Values from experiment

[experimental] AlNi (Pm-3m, polycrystal): Approximate solubility of Ag in B2 NiAl: the Ag content (at.% of all atoms) that EDS finds at room temperature in the NiAl phase of ingots with 0.5 and 1 at.% Ag overall, annealed at 1473 K and furnace cooled. The rest of the Ag separates as an Ag-rich phase. The sublattice that Ag occupies was not determined: value = 0.3 at.% Ag
[experimental] MgCu2 (Fd-3m): Ag solubility limit in cubic MgCu2 on its Mg-rich side at 350 °C: Ag content, as a share of all atoms, of the MgCu2 phase in equilibrium with Mg2Cu and MgAg. The phase has 33.90 at.% Mg and 65.33 at.% Cu, so by composition Ag takes the place of Cu. Standard deviation within 1 at.%: value = 0.77 at.% Ag